Measured properties

Cd0.2Zn0.8S (P63mc) by measurement -> unit cell c = 6.3 Å